Al2SiO5 is known to have a band gap of 9.4 eV.

The accepted value for the band gap of AgAlSnSe4 is 1.85 eV.

Cu4Al3 has no band gap: it is a metal.

The valence and conduction bands of CaMg2AlN3 are separated by 3.54 eV.